Table 8. Energy gap of some solids
Material	E_g (eV)
Cs4Cd(BiCl6)2	3.2
Bi12TiO20	3.1